| Material | E_g (eV) |
|---|---|
| Sn1.03Te | 0.21 |
| Li2CdSnSe4 | 2.2 |
| ZnSnSb2 | 0.4 |
| Ag2BaSnS4 | 1.88 |